The valence and conduction bands of FeAsSe are separated by around 0.6 eV.

Chromium antimony triselenide ($E_g$ = 0.7 eV) is a semiconductor.

The forbidden gap of Cu₇GeSe₅I is 1.37 eV.

Cs₆Sn₂Se₄(PSe₅)₂ has a forbidden gap of 2.09 eV.

What is the forbidden gap of Pr₄Se₃O₄? It is approximately 1.87 eV.

Ba2MnO2Ag1.86Se2 exhibits a forbidden gap of approximately 1.18 eV.

Tl0.8In0.8Sn0.2Se2 possesses a forbidden gap of 1.79 eV.

TlSbP₂Se₆ is a semiconductor. Its forbidden gap is 1.68 eV.

Cu2GeS1.8Se1.2 is known to have a forbidden gap of 1.43 eV.

The forbidden gap in Sb0.4Bi0.6SeI amounts to approximately 1.34 eV.